Some typical values of the bandgap are 0.16 eV for yttrium platinum antimonide (YPtSb), 0 eV for PuPt3, 0 eV for InPt3 and 0 eV for CaPt3P.